Table 1. Gap of some solids
Material	Eg (eV)
CeRu2Ge2	0
CeNi	0
La3Se4Cl	1.75
caesium antimony chloride	3.0
thallous chloride	3.2
Hg3Te2UCl6	2.6
Cs2SnCl4.25Br1.75	3.77
Pb4SCl6	2.5
potassium chloride (KCl)	8.5
CuBiSCl2	1.44